The band gap is 2.38 eV for K2Na2Sn3S8, 2.34 eV for Cs2Sb2Sn3S10, 0.59 eV for Ge0.914Sn0.086, 0.49 eV for hafnium nickel stannide, 0.2 eV for Pb0.8Sn0.2Te, 0 eV for YbNiSn, 1.08 eV for tin(II) sulfide, 2.87 eV for CdSnSCl2, 2.0 eV for Ag2MnSnS4 and 0 eV for LiSn.